| formula | unit cell, measured |
|---|---|
| Dy0.389Zr0.611N0.971O0.034C0.007 (Fm-3m) | a = 4.69 Å |